How wide is the bandgap in sodium hexatitanate (Na2Ti6O13)? It's about 3.5 eV. It takes approximately 3.21 eV to lift an electron across the bandgap of Bi2TeO5. The accepted value for the bandgap of TbV2BiO8 is 2.62 eV. LaZnAsO is characterized by a bandgap of about 1.5 eV. NiMoO4 (C2/m) ($E_g$ = 2.2 eV) is a semiconductor. The conduction band of silver metaperiodate lies around 1.69 eV above its valence band. Another example is strontium titanate (SrTiO3), with a bandgap of 3.2 eV. The bandgap in scandium vanadate amounts to 3.49 eV. The accepted value for the bandgap of lanthanum titanium trioxide is approximately 0.2 eV. The conduction band of YZnAsO lies 1.9 eV above its valence band.